NaYbO₂ has a bandgap of around 4.5 eV. For NaBi(WO₄)₂, $E_g$ = 3.47 eV. Take the bandgap of NaSnP to be approximately 0.95 eV. The bandgap of NaSc(SeO₃)₂ is about 5.5 eV.